For HoFe0.5Cr0.5O3, $E_g$ = 1.94 eV.

It takes 0.25 eV to lift an electron across the band gap of BaFe₂Se₃.